Band gap
- Cs2Sn0.5Ti0.5Br6: 1.82 eV
- Cs2HgSe2: 2.9 eV